URu₂Al₁₀
Band gap: 0 eV

Si₄Al₂O₂N₆
Band gap: 6.2 eV

FeGa2.466Al0.534
Band gap: 0.35 eV

UAlRh
Band gap: 0 eV

Mo₂Ti₂AlC₃
Band gap: 0 eV

Al₂Y
Band gap: 0 eV